Band gap
- barium bismuth titanate: 3.3 eV
- Pb4(BO3)2SO4: 3.65 eV
- Sr2InSbO6: 4.2 eV
- yttrium monosilicate: 6.69 eV
- tetravanadium heptoxide: 0.15 eV
- magnesium molybdate (MgMoO4): 4.97 eV